LaPt₃Si is a metallic conductor, and has no band gap.

PrPt₃Si has a band gap of 0 eV. It is a metal.

Ir₄Si₁₀Y₅ has no band gap: it is a metal.

Chromium monosilicide has no band gap: it is a metal.

With a band gap of 4.1 eV, BaSiN₂ is a wide-gap material.

The conduction band of silicon diphosphide (SiP₂) lies approximately 2.0 eV above its valence band.

Take the band gap of Ce₃Cl(SiS₄)₂ to be about 2.77 eV.

YPd₂Si₂ is a metal (Eg = 0 eV).

Trisilicon tetranitride is an insulator whose band gap is 5.05 eV.

SrSi₂O₂N₂ is an insulator with a band gap of 5.88 eV.